Experimental results

## Pb0.94Au1.94Ag0.12 (Fd-3m)
Experimental results
unit cell: a = 7.933 Å

## C8H16CuN8Pt (P-1, 298 K)
Experimental results
unit cell: 10.41 Å³ per atom

## LiMnGaF6 (P321)
Experimental results
unit cell: a = 8.638 Å, c = 4.738 Å

## NaBeB3O6 (Pna21, 293 K)
Experimental results
unit cell: a = 9.153 Å, b = 11.934 Å, c = 4.372 Å, 10.85 Å³ per atom

## BaGd2Mn2O7 (P42/mnm)
Experimental results
unit cell: a = 5.537 Å, c = 20.618 Å, 13.17 Å³ per atom

## C7H4F2N2 (P-1, 150 K)
Experimental results
unit cell: 11.32 Å³ per atom

## CeSeF (P4/nmm, powder)
Experimental results
unit cell: c = 7.15 Å

## YNi2B2C (I4/mmm, polycrystal)
Experimental results
unit cell: a = 3.528 Å, c = 10.546 Å

## CoH10C6O6 (C2/c, 165 K)
Experimental results
unit cell: 8.79 Å³ per atom

## Ag2CNSClO4 (C2/c, 293 K)
Experimental results
unit cell: 15.66 Å³ per atom

## ZnS (P63mc)
Experimental results
unit cell: a = 3.814 Å, c = 12.46 Å, 19.62 Å³ per atom

## H11C6I3N2O (P21/c, 150 K)
Experimental results
unit cell: 13.64 Å³ per atom

## UPTe (I4/mmm, powder)
Experimental results
unit cell: a = 4.1 Å, c = 17.026 Å

## La7Rh3 (P63mc, polycrystal, 295 K)
Experimental results
unit cell: a = 10.203 Å, c = 6.505 Å

## B10H13I (P21/c, 160 K)
Experimental results
unit cell: 10.57 Å³ per atom

## Rb2W2O7 (P21/c)
Experimental results
unit cell: a = 3.965 Å, b = 14.119 Å, c = 6.042 Å

## LaOs4Sb12 (Im-3)
Experimental results
unit cell: a = 9.308 Å

## LaSnPt (Pnma)
Experimental results
unit cell: a = 7.559 Å, b = 4.66 Å, c = 8.05 Å, 23.63 Å³ per atom

## Co1.5Fe1.5Si (Fm-3m, 295 K)
Experimental results
unit cell: a = 5.64 Å

## VAs (Pnma, powder)
Experimental results
unit cell: a = 5.85 Å, b = 3.366 Å, c = 6.289 Å

## YPd2Si2 (I4/mmm, powder)
Experimental results
unit cell: a = 4.128 Å, c = 9.857 Å

## KMgPH2O5 (Pmn21, 224 K)
Experimental results
unit cell: a = 5.567 Å, b = 8.219 Å, c = 4.784 Å, 10.95 Å³ per atom

## Ba3MnNb2O9 (P-3m1, powder, 1.5 K)
Experimental results
unit cell: a = 5.804 Å, c = 7.133 Å

## Co2AlO4 (Fd-3m)
Experimental results
unit cell: a = 8.086 Å